For RbPbPSe4, the band gap is approximately 2.07 eV. For Pb3Na, the band gap is zero. The band gap of strontium metaplumbate (SrPbO3) is 1.76 eV. PbS3Ta is a metal, with no band gap. The valence and conduction bands of CsPb2Cl3.57Br1.43 are separated by about 4.1 eV. The valence and conduction bands of strontium orthoplumbate (Sr2PbO4) are separated by around 1.75 eV.